| Material | Band gap (eV) |
|---|---|
| RbPb₂Nb₃O₁₀ | 2.6 |
| Pb₇S₂Br₁₀ | 2.0 |
| CsPbCO₃F | 4.15 |
| Pb0.93Sn0.07Te | 0.16 |
| Pb₂Se₂O₇ | 3.49 |
| CsPbBr1.8Cl1.2 | 2.53 |
| CuPb₁₃Sb₇S₂₄ | 1.44 |
| trilead tetraoxide | 2.14 |
| Ag₂PbSiS₄ | 1.87 |
| V₃Pb | 0 |